With a band gap of 1.4 eV, Cu2Sn0.5Si0.5S3 is a semiconductor. Nb8Cu2O21 is known to have a band gap of 1.65 eV. For CaCuO2, the band gap is about 1.5 eV. E_g(copper(I) tetrachloroaluminate (CuAlCl4)) = 4.39 eV.